| Material | Band gap (eV) |
|---|---|
| Ag2WO4 | 3.21 |
| Gd2Sn2O7 | 4.9 |
| Bi4O7 | 1.82 |
| Ti0.9532V0.0468O2 | 3.12 |
| NaH4C3N3O4 | 5.06 |
| Ag2Ta4O11 | 3.9 |